It takes approximately 0.73 eV to lift an electron across the forbidden gap of LaCd₃P₃.

CsPbPSe₄ is a semiconductor with a forbidden gap of 2.08 eV.